The conduction band of CeZn3P3 lies around 0.37 eV above its valence band.

The band gap in zinc indium telluride (ZnIn2Te4) amounts to around 1.4 eV.

The band gap in Na2ZnSnS4 amounts to 3.1 eV.

Another example is RbZn2BBr2O3, with a band gap of around 5.79 eV.